The bandgap is 0 eV for Sr3B6Rh8, 1.93 eV for SrZnSiSe4, 2.7 eV for Sr2ZnCu2(SO)2 and 3.52 eV for Sr2ZnSn2OS6.